The accepted value for the band gap of PbSnS2 is around 1.05 eV.

Pa has no band gap: it is a metal.

The valence and conduction bands of NaB3P2S10 are separated by 3.42 eV.

LaCo2P2 has a band gap of 0 eV. It is a metal.